Laboratory data

Q: What Debye temperature has been measured for TaS2 (P63/mmc, 2H, CDW state, calorimetric)?
A: 249 K.

Task: give the experimental result for Ca3Ru2O7 (Cmc21, calorimetric).
Answer: Debye temperature 437 K

Task: give the experimental result for RbCuZrTe3 (Pnma, calorimetric).
Answer: Debye temperature 150 K

Task: give the experimental result for Fe3Ga4 (C2/m, base-centred monoclinic, calorimetric).
Answer: Debye temperature 230 K

Task: give the experimental result for Au (Fm-3m, elastic).
Answer: Debye temperature 155 K

Task: give the experimental result for RuO2 (P42/mnm, calorimetric).
Answer: Debye temperature 569 K

Q: What Debye temperature has been measured for BaNi2As2 (C2/m, from the low-temperature heat capacity)?
A: 250 K.

Task: give the experimental result for Au (Fm-3m).
Answer: Debye temperature 162.3 K

Q: What Debye temperature has been measured for LaPt0.5Si1.5 (P6/mmm, hexagonal AlB2-type, calorimetric)?
A: 353 K.

Task: give the experimental result for BaCu2SnS2Se2 (P3221, calorimetric).
Answer: Debye temperature 238.1 K

Q: What Debye temperature has been measured for Al2Cu (I4/mcm, elastic, 4.2 K)?
A: 402 K.

Task: give the experimental result for LuB2Ru (Pnma, from the low-temperature heat capacity).
Answer: Debye temperature 487 K

Task: give the experimental result for SrIr2 (Fd-3m, calorimetric).
Answer: Debye temperature 180 K

Task: give the experimental result for Lu (P63/mmc, from ultrasonic elastic constants).
Answer: Debye temperature 184 K

Q: What Debye temperature has been measured for LuCuMg2 (Pmma, polycrystal, calorimetric)?
A: 209 K.

Task: give the experimental result for Al2Ru (Fddd, ceramic, orthorhombic TiSi2 type, elastic).
Answer: Debye temperature 520 K

Q: What Debye temperature has been measured for YNi2 (F-43m, polycrystal, calorimetric)?
A: 295 K.

Task: give the experimental result for Ti2AlC0.5N0.5 (P63/mmc, calorimetric).
Answer: Debye temperature 724 K

Q: What Debye temperature has been measured for SiC (F-43m, 3-layer polytype, calorimetric)?
A: 1110 K.

Task: give the experimental result for ReO3 (Pm-3m, cubic ReO3 type, calorimetric).
Answer: Debye temperature 327 K

Q: What Debye temperature has been measured for BaPd2As2 (I4/mmm, ThCr2Si2-type tetragonal, calorimetric)?
A: 137 K.

Q: What Debye temperature has been measured for UB4 (P4/mbm, polycrystal, elastic)?
A: 686.4 K.

Task: give the experimental result for KNi2Se2 (I4/mmm, powder, ThCr2Si2-type tetragonal, calorimetric).
Answer: Debye temperature 211 K

Q: What Debye temperature has been measured for Nb4.77Te4 (I4/m, calorimetric)?
A: 259 K.